MgSn(OH)6 has a forbidden gap of 4.09 eV. The forbidden gap in indium trihydroxide (In(OH)3) amounts to 5.15 eV. The valence and conduction bands of Ba1.764H2.529I are separated by about 3.1 eV. Ca5Sb2(NH)2 has a 1.88 eV forbidden gap. It takes around 4.84 eV to lift an electron across the forbidden gap of RbH3(SeO3)2. Cu6Si6O24H12's forbidden gap is about 3.8 eV.